| Crystal | $E_g$ (eV) |
|---|---|
| lithium iridate (Li2IrO3) | 0.34 |
| Bi2W2O9 | 3.0 |
| LaMg0.6667Ta0.3333O3 | 4.6 |
| BiCuSO | 1.07 |
| CsNbWO6 | 3.5 |
| silver(I) oxide | 1.2 |
| Os2Zr | 0 |
| Y3Os8B6 | 0 |
| Os2Sc | 0 |
| IrOs3 | 0 |